Table 2. Gap of some solids
Material	Eg (eV)
CsHfCuSe₃	1.2
Cu2.05Mn0.98Sn0.99Se4	1.21
Cu2CdGeS2.4Se1.6	1.75
Na0.35K0.65AsSe2	2.01
BaZnSnSe₄	1.88
Cu₂BaSnSeS₃	1.8